{"formula": "BeO (P63mc)", "source": "lab-measured", "elastic constant C33 [GPa]": 490}